Energy gap
- SbI3: 2.3 eV
- CoSb3: 0.23 eV
- HoNi0.92Sb: 0.15 eV
- SrCu2Sb2: 0 eV
- Sb0.4Bi0.6SeI: 1.34 eV
- LaAuSb2: 0 eV
- GaAs0.25Sb0.75: 0.68 eV
- CaSb2: 0 eV
- Al0.2Ga0.8Sb: 0.94 eV
- PdSb2: 0 eV